Laboratory data

- Cu2OSeO3 (P213, at 2 K, by SQUID magnetometry, on a single crystal): net moment (measured) 1 μB per formula unit
- GaV4S8 (R3m, at 1.8 K, by magnetisation measurements, on a single crystal): net moment (measured) 0.87 μB per formula unit
- FeCo2Ge (Fm-3m): net moment (measured) 5.7 μB per formula unit
- UCoGe (Pnma, extrapolated to 0 K, at 2 K and above, by SQUID magnetometry, on an annealed single crystal): net moment (measured) 0.06 μB per formula unit